| Material | Forbidden gap (eV) |
|---|---|
| Cu2GeS3 | 1.59 |
| La2S3 | 2.8 |
| NdSF | 2.6 |
| La0.92Bi1.08S3 | 0.98 |
| CoS2 | 0 |
| La2CuSbS5 | 2.06 |
| Li2SrGeS4 | 3.75 |
| La5Ti2CuS5O7 | 1.9 |
| NaInS2 | 2.3 |
| Cd4SiS6 | 2.75 |